Reported measurements

compound & method & unit cell \\
\hline
Lu0.95Sc1.06Al5.99 (Pm-3m) & experiment & a = 4.12 Å \\
Ca1.017Mg0.916Fe0.070Mn0.006Zn0.001Si0.995O4 (Pnma, 298 K) & experiment & a = 11.11 Å \\